Chromium monoarsenide is a metal, with no energy gap. The energy gap in In₃As₂P amounts to approximately 0.7 eV. Ytterbium monoarsenide is metallic, so its energy gap is 0 eV. The energy gap of Th₃As₄ is around 0.43 eV.